| Material | Band gap (eV) |
|---|---|
| Bi4MoWO12 | 2.59 |
| Ca6Sb0.94Bi1.06N2 | 1.1 |
| bismuth chloride oxide (BiOCl) | 3.22 |
| Bi2Te2Se | 0.3 |
| Bi2OS2 | 0.99 |
| CuBi(PSe3)2 | 1.2 |
| bismuthyl iodide | 1.79 |
| lithium bismuthate | 1.63 |
| Bi1.5Sb0.5YO4Cl | 2.1 |
| Ba2Bi3 | 0 |